CaO (Fm-3m) by measurement -> melting point 3160 K
InSb (F-43m) by measurement -> melting point 803 K
LaAlO3 (Pm-3m) by measurement -> melting point 2383 K
ZrC (Fm-3m) by measurement -> melting point 3693 K
GdS1.007O0.015 (Fm-3m) by measurement -> melting point 2633 K
NbCo2 (Fd-3m) by measurement -> melting point 1757 K
TeO2 (P41212) by measurement -> melting point 1006 K
Rb3AuP2Se8 (Cc, powder) by measurement -> melting point 756 K
Cs2Li3I5 (C2/m, powder) by measurement -> melting point 493 K
Lu2O3 (Ia-3) by measurement -> melting point 2783 K
K2NaAlF6 (Fm-3m) by measurement -> melting point 1225 K
HoS0.99O0.006 (Fm-3m, 92% dense) by measurement -> melting point 2608 K